Band gap
- CaFeOS: 1.43 eV
- yttrium monosulphide: 0 eV
- silver thioantimonite (Ag₃SbS₃): 1.8 eV
- barium titanium sulfide (BaTiS₃): 0.3 eV
- Li₂CdGeS₄: 3.15 eV
- diarsenic trisulfide: 2.5 eV
- ytterbium sesquisulfide: 2.38 eV
- Li₂PbSiS₄: 2.51 eV
- CZSiS (Cu₂ZnSiS₄): 3.04 eV
- Rb₄GeP₄S₁₂: 3.0 eV